## PbSe (Fm-3m, magneto-optical Landau level spectroscopy, 4.2 K)
Lab-measured results
band gap: 0.1 eV

## HfO2 (P21/c, film, 2.8 nm, photoemission plus inverse photoemission)
Lab-measured results
band gap: 5.9 eV

## BiSbTeSe2 (R-3m, onset of infrared transmittance, 5 K)
Lab-measured results
band gap: 0.3 eV

## BaLa2ZnO5 (I4/mcm, powder, diffuse reflectance)
Lab-measured results
band gap: 4.7 eV